| Compound | E_g (eV) |
|---|---|
| LaHfO2N | 3.35 |
| ScV0.2P0.8O4 | 4.18 |
| YbFeO3 | 2.1 |
| CsNbWO6 | 3.5 |